Task: give the experimental result for Tl (P63/mmc).
Answer: positron lifetime 226 ps